What is the energy gap of UPt3? It has none, as it is a metal.

UIr3B2 is a metallic conductor, and has no energy gap.

USb is a metal, with no energy gap.

U3Si2 is a metal, with no energy gap.

SrTmCuS3 is a semiconductor with an energy gap of approximately 2.57 eV.

TmSbPd has an energy gap of about 0.09 eV.

What is the energy gap of B4Ir4Tm? It has none, as it is a metal.

The energy gap of TmVO4 is 3.7 eV.

For TmCrO3, the energy gap is 3.29 eV.

For Tm(FeGe)2, the energy gap is zero.